Table 2. Band gap of some solids
Material	$E_g$ (eV)
Ba2MnO2Ag1.86Se2	1.18
NGO	3.8
magnesium metasilicate	8.8
La(OH)SO4	5.18
NH4H2PO4	6.8
calcium niobium oxynitride (CaNbO2N)	2.0